Al2(FeSi)3 is a narrow-gap material with a band gap of around 0.18 eV.

Ag2BaSiSe4 exhibits a band gap of 1.83 eV.

Tl2SiSe3 exhibits a band gap of about 2.1 eV.

Y6Si2.5S14 has a 2.4 eV band gap.

Another example is dicalcium magnesium disilicate, with a band gap of 7.0 eV.

How wide is the band gap in Ce3Cl(SiS4)2? It's approximately 2.77 eV.